Ba5Ta4O15 has a bandgap of 3.9 eV. The bandgap of TaPbS2 is 0 eV, as it is metallic.